Gap
- AgBr0.75I0.25: 2.45 eV
- Ga(IO3)3: 3.94 eV
- Cs2SnI3Br3: 1.43 eV
- SbSI: 1.84 eV
- Cs2Sn2Br3I3: 1.56 eV
- Y2I2C2: 0 eV
- TeI (α): 1.32 eV
- Cs2NaYI6: 3.65 eV
- BiSeI: 1.32 eV
- C5H6IN3O2: 2.53 eV